The forbidden gap is 0.21 eV for GeBi4Te7, 2.8 eV for AgGaGeS4, 0 eV for BaAlGe, 0 eV for Nb3Ge, 4.27 eV for Cd12Ge17B8O58, 2.32 eV for Cu2EuGeS4, 2.5 eV for AgLa3GeS7, 0.74 eV for Si0.096Ge0.882Sn0.022, 0 eV for HfGe2 and 0 eV for SrPt4Ge12.